Table 3. Bandgap of some solids
Material	Eg (eV)
SrPd₂Sb₂	0
Y₃Pd	0
Pd1.5Te2	0
Pd₂HfIn	0
Pd₃Te	0
Ta₄Pd₃Te₁₆	0